The band gap is 0 eV for CuTh2, 2.67 eV for CuAlSe2, 2.95 eV for Sr2ScO3CuSe, 2.14 eV for NbCu3Se4, 1.24 eV for Cu3AsS4, 1.78 eV for Cu3YS3, 0 eV for Ti2CuS4, 2.84 eV for CuAl0.5Ga0.5O2, 1.35 eV for Cu3PSe4 and 1.3 eV for CuIn5S8.